V3Pb is metallic, so its bandgap is 0 eV.

With a bandgap of approximately 1.13 eV, PbSb2S4 is a semiconductor.

Another example is AgPbBiTe3, with a bandgap of about 0.28 eV.

The bandgap in Sr1.31Pb0.69GeSe4 amounts to around 1.65 eV.

Pb0.97Ge0.03Se (Eg = 0.25 eV) is a narrow-gap material.

CsPbBr1.2Cl1.8 has a bandgap of 2.65 eV.

Pb5Sb8S17 is a semiconductor. Its bandgap is approximately 1.5 eV.

The conduction band of V2PbO6 lies 2.6 eV above its valence band.

The valence and conduction bands of tetracesium lead hexabromide are separated by approximately 3.9 eV.

PbHg3Ti4O12 possesses a bandgap of approximately 2.12 eV.